The band gap is 2.12 eV for PbHg₃Ti₄O₁₂ and 4.75 eV for Zn0.5Mg0.5Ga2O4.